Going from Rb3Ti3P5O20 to Li3TaO4, the energy gap rises from 3.54 eV to 4.65 eV. In(OH)3 has an energy gap of approximately 5.15 eV. The energy gap in Sr4V2(Se2O7)3 amounts to around 2.66 eV. La3InO has an energy gap of 0 eV. It is a metal. How wide is the energy gap in Cu3V2O8? It's 2.0 eV. YCuOSe is a semiconductor with an energy gap of about 2.58 eV. What is the energy gap of ThSO? It is 2.22 eV. LiNiO2 exhibits an energy gap of 0.4 eV. With an energy gap of 3.32 eV, Ti0.99Sn0.01O2 is a wide-gap material.